What is the bandgap of Co4Sc5Si10? It has none, as it is a metal. TaSi2 has no bandgap: it is a metal. Cu1.97Zn0.98Ge0.09Si0.93Se4 is a semiconductor. Its bandgap is 2.04 eV. Ca0.999Eu0.001MgSi2O6 is an insulator with a bandgap of 7.9 eV.